Cerium dicarbide is a metal, with no band gap.

Cerium diantimonide (CeSb2) has no band gap: it is a metal.